Values from experiment

Experiments find that TiH2 (I4/mmm, 295 K) has a heat capacity of 30.12 J/(mol K).